BaZn2As2 is a narrow-gap material whose bandgap is 0.23 eV.

How wide is the bandgap in barium thioaluminate? It's around 4.1 eV.

For BaNbO2N, Eg = 1.7 eV.

BaCu3GaS4 exhibits a bandgap of around 2.2 eV.

The bandgap of Cr5B3 is 0 eV, as it is metallic.

Magnesium diboride is metallic, so its bandgap is 0 eV.